BaNbO(IO3)5 is known to have a band gap of 3.64 eV. Another example is BaLa4Ti4O15, with a band gap of 3.85 eV.